Values from experiment

formula	unit cell (lab-measured)
ThSeO (P4/nmm, 100 K)	a = 4.02 Å, c = 7.02 Å
LaZn4 (Cmcm, 296 K)	a = 6.34 Å, b = 10.31 Å, c = 6.12 Å, 20.0 Å³ per atom
BaTiO3 (R3m)	a = 5.65 Å, c = 6.95 Å, 12.8 Å³ per atom
Li2CoSn3S8 (Fd-3m, spinel, Co/Sn disordered on octahedral site, 293 K)	a = 10.47 Å
Na2TiSi4H4O13 (P21/c)	11.1 Å³ per atom
YbPdIn4 (Cmcm)	a = 4.46 Å
FeSeO3F (P21/c, 293 K)	b = 5.2 Å
CuCrTiS4 (Fd-3m)	a = 9.94 Å